La3NbO7
Gap: 3.9 eV

CuScO2
Gap: 3.5 eV

Sr2Mg(BO3)2
Gap: 7.21 eV

Al2SiO5
Gap: 9.4 eV